Measured properties

ZnSe (F-43m): Ionisation energy of the shallow donor formed by dilute In on the Zn site in ZnSe: depth of its level below the conduction-band minimum (positive = below the band edge) | measured | value 29 meV
SnTe (Fm-3m, 5 K): Energy of the transverse acoustic phonon at the zone-boundary K point (0.75,0.75,0) in rock-salt SnTe with 50% of the Sn replaced by Pb, at 5 K (the energy itself, not a shift) | measured | value 4.6 meV
WS2 (P63/mmc, film, 1 layer, 6 K): Depth below the conduction band minimum of the lowest empty in-gap level (state I) of an isolated Cr atom replacing W in monolayer WS2; positive means below the band edge | measured | value 400 meV
Zr2Co (I4/mcm, polycrystal): Energy of the low-lying optical phonon, as the main Einstein term fitted to the measured lattice heat capacity, in Zr2Co with 80% of the Co replaced by Ni (8.74 meV without Ni) | measured | value 7.7 meV